Measured properties

Experiments find that LaCuSO (P4/nmm, film, Hall, 300 K) has a hole mobility of 0.5 cm²/(V s).
Experiments find that Sb2Te3 (R-3m, polycrystal, 6.4e+19 carriers per cm³, Hall, 300 K) has a hole mobility of 291 cm²/(V s).
Experiment gives Bi0.5Sb1.5Te3 (R-3m, 1.1e+19 carriers per cm³, Hall, 295 K) a hole mobility of 262.5 cm²/(V s).
Experiments find that Cu1.15Zn1.85InS4 (F-43m, 1.5e+18 carriers per cm³, Hall, 295 K) has a hole mobility of 1.5 cm²/(V s).
Experiment gives S (Fddd, Hall, 295 K) a hole mobility of 6.6 cm²/(V s).
Experiment gives CrSi2 (P6422, polycrystal, 94% dense, 7.2e+20 carriers per cm³, Hall, 300 K) a hole mobility of 9.6 cm²/(V s).
Experiments find that Bi0.6Sb1.4Te3 (R-3m, 3.5e+18 carriers per cm³, Hall, 295 K) has a hole mobility of 178 cm²/(V s).
Experiments find that AgSbSe2 (Fm-3m, 5.6e+17 carriers per cm³, Hall, 295 K) has a hole mobility of 4.2 cm²/(V s).
Experiments find that ZnGeP2 (I-42d, 295 K) has a hole mobility of 20 cm²/(V s).
Experiments find that Cu3SbSe3 (Pnma, polycrystal, Hall, 295 K) has a hole mobility of 21 cm²/(V s).
Experiment gives GaAs (F-43m, 300 K) a hole mobility of 400 cm²/(V s).
Experiment gives SiC (P63mc, 6-layer polytype, 300 K) a hole mobility of 90 cm²/(V s).